The bandgap is 4.43 eV in BaGeOS₂, against 2.23 eV in CuTaO₃.